{"formula": "ThCo1.76Sn1.96 (P4/nmm, 295 K)", "source": "measured", "unit cell": "a = 4.43 Å, c = 9.738 Å"}
{"formula": "K2VAgS4 (Fddd)", "source": "measured", "unit cell": "a = 5.807 Å, b = 12.939 Å, c = 22.296 Å, 26.18 Å³ per atom"}
{"formula": "C5H8O6N4 (P-1, 150 K)", "source": "measured", "unit cell": "9.57 Å³ per atom"}
{"formula": "C14H7S (P-1, 297 K)", "source": "measured", "unit cell": "10.58 Å³ per atom"}